formula, source, value [at.% Al]
"SiRu (P213): Approximate solubility limit of Al in FeSi-type (B20) RuSi annealed near 1200 K, as the Al share of all atoms; more Al forms other phases. The site that Al occupies was not determined", measured, 0.5